Bandgap
- CuAlGeSe4: 2.25 eV
- LiGe2N3: 4.16 eV
- lanthanum aluminum germanide (LaAlGe): 0 eV
- Cu0.59Ga0.575Ge0.42S2: 2.41 eV
- CuGe2P3: 0.9 eV
- Y2PdGe3: 0 eV